LuGe2 has no band gap: it is a metal. What is the band gap of LuAl3? It has none, as it is a metal. Lu2S3 is a wide-gap material with a band gap of approximately 3.18 eV. Another example is Lu0.5Sc0.5FeO3, with a band gap of around 1.75 eV. How wide is the band gap in LuMnO3? It's 1.1 eV. Li has a band gap of 0 eV. It is a metal. LiAl is metallic, so its band gap is 0 eV. For LiNb0.94Ta0.06O3, the band gap is 3.87 eV. The band gap of Li5GaSe4 is approximately 3.2 eV. Consider Li4SnS4, which has a band gap of 3.54 eV.